Some typical values of the band gap are 4.81 eV for Sr4Ta2O9, 0 eV for MnTa4S8, 2.81 eV for Bi2InTaO7 and 0 eV for TaPdTe5.